Table 6. Band-gap energy of some solids
Material	E_g (eV)
copper germanium selenide	0.78
Ge₃Bi₂Te₆	0.24
Cu2GeS1.2Se1.8	1.26
magnesium metagermanate	5.68
V₂GeC	0
cesium germanium triiodide (CsGeI₃)	1.6